Experimental results

compound & method & bulk modulus [GPa] \\
\hline
CdSe (P63mc) & experiment & 53.4 \\
FeBO3 (R-3c, rhombohedral calcite-type, low-pressure high-spin, 298 K) & experiment & 200.1 \\
MoP2 (Cmc21) & experiment & 238 \\
Gd2Zr2O7 (Fd-3m, powder) & experiment & 154 \\
LaVO4 (P21/c) & experiment & 106 \\
UGa2 (P6/mmm) & experiment & 100 \\
SrFeO3 (Pm-3m) & experiment & 146 \\
Mn(HO)2 (P-3m1, powder) & experiment & 41 \\